{"formula": "BN (P-6m2, nanostructure, 60 layers): Shift of the in-plane E2g Raman mode (splitting unresolved) of a roughly 20 nm h-BN sheet (about 60 layers) under in-plane uniaxial stress, per 1% of the summed in-plane strain exx + eyy in the flake, tensile positive, up to about 0.6%; negative means softening under tension. Stress axis not indexed to the lattice", "source": "lab-measured", "value [cm-1 per % of summed in-plane strain]": -24.9}